SrAlSiH has a 0.63 eV forbidden gap. How wide is the forbidden gap in GdBrH2? It's 2.66 eV. LaH2 is a metal, with no forbidden gap. C22H14 (P-1)'s forbidden gap is approximately 1.78 eV. CsH3(SeO3)2 has a forbidden gap of around 4.77 eV. C28H20F4N6 is characterized by a forbidden gap of approximately 0.81 eV. Going from C10H4N4S4 to BiB2O4(OH), the forbidden gap rises from 2.61 eV to 4.28 eV. For RbH, $E_g$ = 4.91 eV. SiH0.8O0.1Cl0.1 ($E_g$ = 2.53 eV) is a semiconductor.